Table 8. Band-gap energy of some solids
Material	E_g (eV)
BBN (BaBi₂Nb₂O₉)	3.3
Ba₃Ta₂Se₉	1.6
Ba₃Ir₄Ge₁₆	0
Ba₂CdTeO₆	3.3
barium yttrium tantalate (Ba₂YTaO₆)	4.6
BaSn₃	0